| Crystal | Band gap (eV) |
|---|---|
| Ba3In2Ag2Se2O5 | 1.44 |
| Sr2ZnTeO6 | 4.14 |